Measured properties

## Ce2CoIn8 (P4/mmm)
Experimental results
superconducting temperature: 0.4 K

## NbNi2Sn (Fm-3m)
Experimental results
superconducting temperature: 3.4 K

## LaRh3B2 (P6/mmm, roughly, from the heat capacity, on a polycrystal)
Experimental results
superconducting temperature: 2.5 K

## Fe3Sc2Si5 (P4/mnc)
Experimental results
superconducting temperature: 4.4 K